Measured properties

Experiment gives Ba2ThS6 (P42/nmc, optical measurement) a band gap of 2.46 eV.
Experiment gives TiS2 (P-3m1, give or take 0.1, an indirect gap, at an unstated temperature, by angle-resolved photoemission, on a nearly stoichiometric sample) a band gap of 0.3 eV.
Experiments find that Cs2AgBi0.1Sb0.9Br6 (Fm-3m, film, photothermal deflection spectroscopy) has a band gap of 2.08 eV.
Experiment gives Sr2VO4 (I4/mmm, film, optical conductivity) a band gap of 0.2 eV.
Experiment gives Pb2Ti4O9F2 (C2/m, powder, UV-visible diffuse reflectance) a band gap of 3.0 eV.
Experiment gives PrFeO3 (Pnma, powder, diffuse reflectance) a band gap of 1.99 eV.
Experiments find that EuCu2GeS4 (P3121, diffuse reflectance) has a band gap of 2.32 eV.
Experiments find that SrTiO3 (I4/mcm, perovskite, time-gated photoluminescence, 8 K) has a band gap of 3.25 eV.
Experiments find that Cd0.98Cu0.02S (P63mc, film, optical absorption) has a band gap of 2.37 eV.
Experiment gives AgInTe2 (I-42d, photoconductivity) a band gap of 0.95 eV.
Experiment gives GaSe (P-6m2, hexagonal layered, photoluminescence, 300 K) a band gap of 2.01 eV.
Experiment gives Zn0.94Mn0.06O (P63mc, film, optical absorption edge) a band gap of 3.35 eV.
Experiment gives LiNbY0.0076O3 (R3c, optical absorption edge, 298 K) a band gap of 3.59 eV.
Experiments find that CsHgNCl2O3 (P63/mmc) has a band gap of 3.1 eV.
Experiments find that Sr2YTaO6 (P21/c, powder, diffuse reflectance) has a band gap of 4.7 eV.
Experiment gives BN (F-43m, zinc blende, soft x-ray emission spectroscopy) a band gap of 6.2 eV.
Experiments find that Nb2O5 (Pbam, nanostructure, orthorhombic, UV-Vis absorption, 300 K) has a band gap of 3.72 eV.
Experiments find that GaN (P63mc, film, wurtzite, UV-vis absorption spectroscopy) has a band gap of 3.46 eV.
Experiment gives Ca6As1.01Sb0.99N2 (Pm-3m, UV/Vis reflectance) a band gap of 1.5 eV.
Experiments find that BiSeI (Pnma, optical measurement) has a band gap of 1.31 eV.
Experiments find that Al0.49Ga0.51N (F-43m, film, spectroscopic ellipsometry) has a band gap of 4.47 eV.
Experiment gives Ga0.997B0.003Se (R3m, UV-Vis absorption, 295 K) a band gap of 1.96 eV.
Experiment gives GaSeB0.005 (P-6m2, optical absorption, 295 K) a band gap of 1.98 eV.
Experiments find that Hg3Te2Cl2 (I213) has a band gap of 2.6 eV.